The conduction band of Ti0.95Zr0.05O2 lies 2.81 eV above its valence band.

Consider BaHf0.057Zr0.943S3, which has a band gap of about 1.87 eV.

What is the band gap of Zr75Rh25? It has none, as it is a metal.

Consider zirconium diselenide, which has a band gap of around 1.2 eV.

Another example is Zr0.8Ti0.2S3, with a band gap of approximately 1.65 eV.

With a band gap of 3.3 eV, Ba2ZrTiO6 is a wide-gap material.

Zr2Fe is metallic, so its band gap is 0 eV.

ZrV2 is a metallic conductor, and has no band gap.

Ba2Hf0.96Zr1.04S6 possesses a band gap of 1.92 eV.

The band gap of Zr0.25Nb0.75 is 0 eV, as it is metallic.